LaSb is a metal, with no bandgap. MnCuSb has no bandgap: it is a metal. For PdSbTe, the bandgap is zero. Consider La₄FeSb₂S₁₀, which has a bandgap of 1.0 eV.